Laboratory data

| composition | unit cell, experimental |
|---|---|
| CI4 (I-42m) | a = 6.409 Å, c = 9.558 Å |
| Hf1.01Sc0.96Al6.03 (Pm-3m) | a = 4.086 Å |
| Sr3PbO (Pm-3m, cubic antiperovskite) | a = 5.151 Å |
| Fe2.63Al0.18O4 (Fd-3m) | a = 8.358 Å |
| CsMn2P2 (I4/mmm) | a = 4.098 Å, c = 14.215 Å, 23.87 Å³ per atom |
| C5H5NIBr (P21/c, 110 K) | 14.39 Å³ per atom |
| PbHfS3 (Pnma) | a = 8.988 Å, b = 3.739 Å, c = 13.924 Å |
| TbMn6Ge6 (P6/mmm) | a = 5.232 Å, c = 8.169 Å |
| Fe3O4 (Fd-3m) | a = 8.39 Å |
| LiBH8C4OF4 (P21/c, 110 K) | 9.82 Å³ per atom |
| CsGaSe2 (C2/c, powder, 293 K) | c = 16.83 Å |
| MnF2 (P42/mnm) | c = 3.311 Å |
| KC6O4NH8 (C2/c, 100 K) | 10.35 Å³ per atom |
| Li2AlBO4 (P21/c, 293 K) | 10.18 Å³ per atom |
| Nd2S3O12 (C2/c) | 13.85 Å³ per atom |
| H5C3NO (P21/c, 113 K) | 9.94 Å³ per atom |